Band gap
- Zn0.5Mg0.5Ga2O4: 4.75 eV
- GaAs0.5Sb0.5: 0.81 eV
- BGGSe (BaGa2GeSe6): 2.22 eV
- Ga0.997B0.003Se: 1.96 eV
- Al0.8Ga0.2Sb: 1.49 eV
- Cd2GaAgS4: 2.28 eV
- gallium monoselenide: 2.05 eV
- silver gallium telluride (AgGaTe2): 1.32 eV
- Ba2GaSe4: 1.63 eV
- Sr2GaNbO6: 3.8 eV